The valence and conduction bands of Ag2GeTe3 are separated by 0.25 eV. What is the band gap of Cu0.59Ga0.575Ge0.42S2? It is 2.41 eV. For Pb2Ge(SeO3)4, Eg = 4.1 eV. For Ca2GeGa2S6O, the band gap is around 3.15 eV.